Take the band gap of Ge0.914Sn0.086 to be 0.59 eV.

Ge₁₃Lu₃Ru₄ is a metallic conductor, and has no band gap.

What is the band gap of Mg2Ge0.8Si0.2? It is around 0.71 eV.

BaGeOS₂ is a wide-gap material with a band gap of 4.43 eV.

YbCu₂Ge₂ has no band gap: it is a metal.

La₂NiGe₃ is metallic, so its band gap is 0 eV.